| Compound | Energy gap (eV) |
|---|---|
| NaMnPO4 | 5.18 |
| Li6PS5Cl | 3.88 |
| BPS4 | 3.3 |
| Cu3PS3Se | 2.06 |
| RbPbPSe4 | 2.07 |
| CeFe4P12 | 0.13 |